With a band gap of about 1.93 eV, SrBi₂O₆ is a semiconductor. SrSe's band gap is about 3.81 eV. The conduction band of Sr₃GeOSe₄ lies around 3.52 eV above its valence band. Sr₂CaMoO₆ is a semiconductor whose band gap is approximately 2.7 eV. SrOs₄Sb₁₂ is a metal, with no band gap. Take the band gap of Sr₂InO₃CuS to be 2.29 eV.